Experimental results

When GeBr4 (Pa-3) is measured, the melting point is 299.2 K.